The band gap is 0 eV for cerium nickel borocarbide (CeNi₂B₂C), 0 eV for nickel monoaluminide (NiAl), 0.15 eV for nickel sulphide, 2.29 eV for nickel orthovanadate, 1.68 eV for yttrium nickel manganite (Y₂NiMnO₆) and 1.1 eV for bismuth nickel oxide (BiNiO₃).